| Crystal | Eg (eV) |
|---|---|
| CuInSnSe4 | 0.71 |
| Sn4Se3S | 0.94 |